Table 6. Band gap of some solids
Material	Eg (eV)
CsSnCl1.5Br1.5	2.26
Cu2ZnSn0.1Ge0.9S4	2.2